Experimental results

[experimental] CoSi2 (Fm-3m, 1173 K): Amount of Al that dissolves in CoSi2, in place of Si, at 900 °C: Al content (of all atoms) of the CoSi2 layer grown between Si and the ternary Al-Co-Si alpha phase in an AlCo/Si diffusion couple. Three probe points give 8.5 to 8.7 at.%, about one Si site in eight. It is a dissolved amount, not an energy: value = 8.6 at.% Al
[experimental] Hf3Si2 (P4/mbm, polycrystal): Solubility limit of Al substituting for Si in Hf3Si2 at 600 °C, in atomic percent of all atoms (7 at.% is about Hf3Si1.65Al0.35): value = 7 at.% Al